How wide is the band gap in Cu(OH)Cl? It's approximately 2.4 eV.

With a band gap of 1.97 eV, BaPd(IO3)4 is a semiconductor.

Another example is K2Ce(PO4)2, with a band gap of 2.46 eV.

YMn2O5 is a semiconductor. Its band gap is around 1.21 eV.

It takes about 4.52 eV to lift an electron across the band gap of Sc(IO3)3.

YInO3 is known to have a band gap of 3.8 eV.